E_g(Li2RuO3) = 0.11 eV. LiMo6S8 has a band gap of 0 eV. It is a metal. BiLa is a metal (E_g = 0 eV). Li2La2Ti3O10 is known to have a band gap of about 3.64 eV. For LaNbO4, the band gap is approximately 4.35 eV. LaS3Y is characterized by a band gap of 2.0 eV. CsLa2Ti2NbO10 possesses a band gap of about 3.85 eV. LaCu6 is metallic, so its band gap is 0 eV. It takes around 2.0 eV to lift an electron across the band gap of LaTaON2. LaCo9Si4 is a metal, with no band gap.